V0.3333TiS2 is a metal, with no band gap.

Another example is V₂PbO₆, with a band gap of 2.6 eV.

Cu₃O₄V has a band gap of around 1.17 eV.

The band gap is 3.5 eV in LaVO₄, against 2.01 eV in SrNb₂V₂O₁₁.

GaV₄Se₈ is a narrow-gap material. Its band gap is about 0.17 eV.